Take the energy gap of hexaindium heptasulfide to be about 0.64 eV.

With an energy gap of 1.8 eV, Al0.08In1.92Se3 is a semiconductor.